Nb21S8 is a metallic conductor, and has no energy gap. With an energy gap of approximately 1.41 eV, Cu1.85Zn0.66Cd0.44SnS4.1 is a semiconductor. LaS0.513Se0.487F is characterized by an energy gap of 2.35 eV. Li4MgGe2S7 has an energy gap of about 4.12 eV. The accepted value for the energy gap of CsCuZrS3 is about 1.42 eV. For NbPbS3, the energy gap is zero. The conduction band of CrSbS3 lies around 0.9 eV above its valence band. The conduction band of Ba2SrSc2Cu2S2O5 lies around 3.12 eV above its valence band. Another example is Tl4GeS4, with an energy gap of approximately 2.1 eV. Cu3TaS4 possesses an energy gap of around 2.75 eV.